Experimental results

formula, source, unit cell
"YNi2 (F-43m, polycrystal)", experimental, a = 14.35 Å
FeCO3 (R-3c), experimental, "a = 4.686 Å, c = 15.383 Å, 9.75 Å³ per atom"